It takes 2.27 eV to lift an electron across the band gap of Ta0.5Hf0.5N0.5O1.5. Sr4Ta2O9 is known to have a band gap of 4.81 eV.